KMo6S8 has a band gap of 0 eV. It is a metal. Tc3Mo is metallic, so its band gap is 0 eV. BMo2 has a band gap of 0 eV. It is a metal. Ni4Mo is metallic, so its band gap is 0 eV. For Bi2Mo0.94W0.06O6, Eg = 2.56 eV. What is the band gap of Ti0.625Mo0.375? It has none, as it is a metal.